The band gap of BaZrN2 is 1.97 eV. Zr3Au is metallic, so its band gap is 0 eV. OsSiZr is metallic, so its band gap is 0 eV. The band gap of PtZr is 0 eV, as it is metallic.